composition	value (measured) [% per at.% Nb]
TiSi2 (Fddd): Relative increase of the unit-cell volume of C54 TiSi2 per at.% of Nb substituting for Ti (positive means expansion)	0.035